The bandgap is 5.38 eV for Sr₂ScO₃F, 0 eV for SrPd₂Sb₂, 3.8 eV for Sr₂GaNbO₆, 0 eV for SrPtAs, 0 eV for SrCu₂As₂, 6.1 eV for SrHfO₃, 2.6 eV for SrCdGeS₄, 0.89 eV for Sr₃BiN, 1.15 eV for Sr₃SbN and 1.8 eV for Sr2Ti0.6Mn0.4O4.